Measurements on KI (Fm-3m, from the absorption and Stokes shift) yield a Eu2+ emission energy of 2.9 eV.